Measured properties

- Nb3Sn (Pm-3n, polycrystal): Ta content at and above which Nb3Sn stays cubic at low temperature, its cubic-to-tetragonal (martensitic) transition, near 43 K when undoped, being suppressed: value (lab-measured) 2.8 at.% Ta